SrBi₂Nb₂O₉ (Eg = 3.43 eV) is a wide-gap material. LiTa₃(Bi₂O₇)₂ (Eg = 3.5 eV) is a wide-gap material. BiGaTeO₆ is a wide-gap material with a bandgap of about 3.49 eV. Cs3Sb1.7Bi0.3Cl9 (Eg = 2.85 eV) is a semiconductor.